The accepted value for the band gap of SiP2 is about 2.0 eV.

The band gap in As0.7P0.3 amounts to around 0.28 eV.